For Ge2Y, the band gap is zero.

Zn2GeO4 is a wide-gap material whose band gap is around 4.68 eV.

UIrGe is a metallic conductor, and has no band gap.

For GeAs, Eg = 0.8 eV.

LaRhGe3 is a metal, with no band gap.

What is the band gap of EuPt4Ge12? It has none, as it is a metal.